SnMo₆S₈ is a metal, with no energy gap.

Cs₂SnAs₂Se₉ has a 1.45 eV energy gap.

Consider SnS1.88Se0.12, which has an energy gap of around 2.01 eV.

Going from Cs₂HgSn₃Se₈ to barium metastannate (BaSnO₃), the energy gap rises from 1.96 eV to 3.1 eV.

Take the energy gap of BaSnS₂ to be around 2.4 eV.

BaSn₂S₅ is known to have an energy gap of 2.35 eV.

Another example is HgEuSnS₄, with an energy gap of 2.14 eV.

With an energy gap of 2.24 eV, Sr₂SnSe₃F₂ is a semiconductor.

The conduction band of TlSn₂I₅ lies 2.14 eV above its valence band.